Mn3Ge (P63/mmc, 77 K): Spontaneous volume magnetostriction at 77 K (fractional volume gain from antiferromagnetic order, positive = expansion) of hexagonal Mn-22%Ge with 0.9% Ir added; approximate, and nearly the same as in the Ir-free Mn-22%Ge alloy | experimental | value 1.3 1e-2 1